YCo9Si4 is a metal (E_g = 0 eV). YVO4 is a wide-gap material whose energy gap is 3.7 eV. Y2S3 possesses an energy gap of 2.58 eV. YSe is a metallic conductor, and has no energy gap.